Measured properties

Task: give the experimental result for UCoC12O14 (P21, 293 K).
Answer: unit cell 12.63 Å³ per atom

Task: give the experimental result for Co2P2H4PbO10 (P21/m, 296 K).
Answer: unit cell 10.02 Å³ per atom

Task: give the experimental result for BeH4C3N2F3 (C2/c, 223 K).
Answer: unit cell 9.22 Å³ per atom

Task: give the experimental result for C5H3 (C2/c, 296 K).
Answer: unit cell 10.65 Å³ per atom

Q: What unit cell has been measured for NdN (Fm-3m)?
A: a = 5.1 Å, 16.58 Å³ per atom.

Q: What unit cell has been measured for CuCo0.5Sn1.5S4 (Fd-3m, 97.81% dense, 300 K)?
A: a = 10.313 Å.

Q: What unit cell has been measured for NaZrCuSe3 (Pnma)?
A: a = 13.392 Å, b = 3.833 Å, c = 10.25 Å.

Task: give the experimental result for Ba2TbIrO6 (Fm-3m).
Answer: unit cell a = 8.385 Å, 14.74 Å³ per atom

Task: give the experimental result for BaTiO3 (P4mm, 298 K).
Answer: unit cell a = 3.99 Å, c = 4.023 Å, 12.81 Å³ per atom

Q: What unit cell has been measured for Zr3Si (P42/n)?
A: a = 11.01 Å, c = 5.45 Å.

Q: What unit cell has been measured for BiFe0.9Cu0.1O3 (R3c, nanostructure)?
A: a = 5.57 Å, c = 13.863 Å.

Task: give the experimental result for Cs2ZrCu3F12 (R-3m, 295 K).
Answer: unit cell a = 7.166 Å, c = 20.46 Å

Task: give the experimental result for MnSe (P63mc).
Answer: unit cell a = 4.12 Å, c = 6.72 Å, 24.70 Å³ per atom

Task: give the experimental result for GdCo5 (P6/mmm).
Answer: unit cell a = 4.963 Å, c = 3.973 Å, 14.12 Å³ per atom

Q: What unit cell has been measured for CuTi1.5Fe0.5S4 (Fd-3m, 295 K)?
A: a = 10.019 Å.

Q: What unit cell has been measured for CaTiO3 (P21/m)?
A: 10.97 Å³ per atom.

Task: give the experimental result for Ba2ZrS4 (I4/mmm, 100 K).
Answer: unit cell a = 4.854 Å, c = 15.911 Å

Q: What unit cell has been measured for Li2Ge2O5 (Cc)?
A: a = 5.99 Å, b = 15.19 Å, c = 4.97 Å.

Q: What unit cell has been measured for SnSe2 (P-3m1, powder)?
A: a = 3.808 Å, c = 6.129 Å.

Q: What unit cell has been measured for C10H7F2O2 (P-1, 203 K)?
A: 10.13 Å³ per atom.

Q: What unit cell has been measured for PrIr3B2 (P6/mmm, powder, 300 K)?
A: a = 5.515 Å, c = 3.096 Å.

Task: give the experimental result for CaVBiO5 (Pbca).
Answer: unit cell a = 5.428 Å, b = 15.56 Å, c = 11.202 Å, 14.78 Å³ per atom

Q: What unit cell has been measured for ErWClO4 (C2/m)?
A: a = 10.188 Å.

Q: What unit cell has been measured for YIr (Pm-3m)?
A: a = 3.4 Å, 19.65 Å³ per atom.

Task: give the experimental result for Sr2ZnGe2O7 (P-421m).
Answer: unit cell a = 8.169 Å, c = 5.337 Å, 14.84 Å³ per atom

Q: What unit cell has been measured for YSnPd2 (Fm-3m)?
A: a = 6.719 Å, 18.96 Å³ per atom.

Task: give the experimental result for K2BaS12O12 (P2/c).
Answer: unit cell 19.73 Å³ per atom

Q: What unit cell has been measured for SrCaSiO4 (Pna21)?
A: a = 20.871 Å, b = 9.496 Å, c = 5.6 Å, 13.21 Å³ per atom.

Q: What unit cell has been measured for TmPo (Fm-3m)?
A: a = 6.256 Å, 30.61 Å³ per atom.

Task: give the experimental result for C6H10N22O4 (P-1, 173 K).
Answer: unit cell a = 6.389 Å, b = 8.242 Å, c = 8.439 Å

Task: give the experimental result for DyTiGe (P4/nmm).
Answer: unit cell a = 4.034 Å, c = 7.606 Å, 20.63 Å³ per atom

Task: give the experimental result for CaC2 (I4/mmm, powder).
Answer: unit cell a = 3.886 Å, c = 6.401 Å